Experiments find that AgIn2Te3Br (Fm-3m) has a unit cell of a = 6.038 Å.
Experiments find that C8H10O3 (P21, 200 K) has a unit cell of 9.18 Å³ per atom.
Experiments find that UW2C2 (P4/m) has a unit cell of a = 8.328 Å, c = 3.135 Å, 10.87 Å³ per atom.
Experiments find that Cs3MnCl5 (I4/mcm, 298 K) has a unit cell of a = 9.175 Å, c = 14.883 Å.